Values from experiment

Researchers measured Ga0.9979Fe0.0021N (P63mc, free exciton A energy from reflectivity, 1.6 K) and found that its band gap is 3.5 eV.
Researchers measured AgBi3S5 (C2/m, polycrystal, diffuse reflectance absorption edge (Kubelka-Munk), 295 K) and found that its band gap is 0.6 eV.
Researchers measured Mo0.25W0.75S2 (P63/mmc, 1 layer, scanning tunnelling spectroscopy, 300 K) and found that its band gap is 2.3 eV.
Researchers measured CsSnCl2.7Br0.3 (Pm-3m, diffuse reflectance) and found that its band gap is 2.7 eV.
Researchers measured SnO2 (P42/mnm, film, spectroscopic ellipsometry) and found that its band gap is 3.8 eV.
When AgSbS2 (Cc, powder, miargyrite, monoclinic, diffuse reflectance spectroscopy) is measured, the band gap is 1.7 eV.
Researchers measured BiB2O4(OH) (P31, powder, UV-Vis diffuse reflectance, 295 K) and found that its band gap is 4.3 eV.
Researchers measured InS (Pnnm, optical measurements, 300 K) and found that its band gap is 1.9 eV.
When YbSe (Fm-3m, lower end of a quoted experimental range) is measured, the band gap is 1.4 eV.
When Al2CdS4 (I-4, transmittance and reflectance, 295 K) is measured, the band gap is 3.8 eV.
Researchers measured BaFe2Se3 (Pnma, optical conductivity onset from reflectivity (Kramers-Kronig), 300 K) and found that its band gap is 0.2 eV.
When CuIn0.88Ga0.12Se2 (I-42d, chalcopyrite, photoluminescence, 300 K) is measured, the band gap is 1.0 eV.